Experimental results

composition & method & value [GPa] \\
\hline
AlHO2 (Pmn21, powder): Bulk modulus of the AlO6 octahedron in the 74% deuterated crystal, from the fall of its volume over 0 to 9.2 GPa (K' fixed at 4) & experiment & 197 \\
Tl (P63/mmc, powder, 295 K): Pressure at which hcp Tl transforms to fcc on compression at room temperature & experiment & 3.5 \\
P (R-3m, rhombohedral A7 to simple cubic, 300 K): rhombohedral to simple cubic, from disappearance of Raman modes & experiment & 11 \\
CaTe (Fm-3m): Pressure, on compression, above which CaTe (rock-salt at ambient pressure) has the CsCl-type (B2) structure, reached through an intermediate state; reversible with small hysteresis & experiment & 33 \\
SnS (Pnma, orthorhombic Pnma at ambient pressure): insulator-to-metal transition, onset from transport (activation gap almost closed) & experiment & 12.5 \\
CO2 (Pa-3): Zero-pressure bulk modulus of CO2 after the change from Pa-3 to the P42/mnm phase II, extrapolated from its room-temperature equation of state between 15.5 and 57.5 GPa with B0' = 6.29 & experiment & 8.5 \\
CaFe2As2 (Fmmm, orthorhombic to collapsed tetragonal, 40 K): magnetic orthorhombic to nonmagnetic collapsed tetragonal & experiment & 0.3 \\
BaClF (P4/nmm, powder, 295 K): Pressure at which tetragonal (P4/nmm) BaFCl begins to transform to a high-pressure phase on compression at room temperature, marked by new diffraction peaks & experiment & 21 \\
GaSb (F-43m): Third-order elastic constant C155 (= C166) of GaSb: change of the shear stiffness C44 per unit Lagrangian strain along a cube axis lying in the shear plane (tensile positive; negative means tension softens it). It is one of the cubic terms of the strain energy under a [110] uniaxial stress, not the whole [110] response. Uncertainty 13 GPa & experiment & -216 \\
Fe3P (I-4, powder, tetragonal Fe3P-type): high-spin to low-spin transition of Fe, abrupt slope change of K-beta' satellite intensity & experiment & 18.3 \\
BeS (F-43m, powder): Equilibrium pressure of the reversible first-order transition of BeS from zinc blende to the NiAs structure at room temperature, ±8 GPa, the midpoint of the onsets on loading (59 GPa) and unloading (43 GPa) & experiment & 51 \\
ZnAu2C4N4 (P6222, alpha polymorph, hexagonal, quartz-like): displacive phase transition under hydrostatic pressure & experiment & 1.8 \\
ScSb (Fm-3m, powder, 295 K): Bulk modulus of NaCl-type ScSb at ambient pressure (-V dP/dV, positive as the volume shrinks under pressure), from room-temperature compression data; approximate value given jointly for ScSb and YSb & experiment & 58 \\
NbAs (I41md, powder, 295 K): Zero-pressure bulk modulus K0 = -V dP/dV of tetragonal NbAs, from the fall of cell volume with pressure over 0 to 14.1 GPa at room temperature (mean of three equation-of-state fits with K0' free, fitted K0' = 10.9) & experiment & 179.6 \\
MnHO2 (P21/c, (P21/c setting): Zero-pressure axial modulus for shortening of the b axis (P21/c setting) under pressure up to 12.7 GPa at room temperature, on the same scale as the bulk modulus of 86 GPa (larger means less compressible; b is the softest axis) & experiment & 62 \\
HgS (P3121, powder, cinnabar): cinnabar to NaCl-type transition & experiment & 21 \\